The band gap is 3.9 eV for SnCl₂, 2.07 eV for Cs₂NaFeCl₆, 2.47 eV for CsPbBr2.1Cl0.9, 4.03 eV for Cs2SnCl4.86Br1.14, 1.4 eV for CuTeCl, 3.27 eV for Rb₇Sb₃Cl₁₆, 6.53 eV for NH₄Zn₂BO₃Cl₂, 2.95 eV for Cs3Sb0.26Bi1.74Cl9, 1.75 eV for La₃Se₄Cl and 1.45 eV for CuSe₂Cl.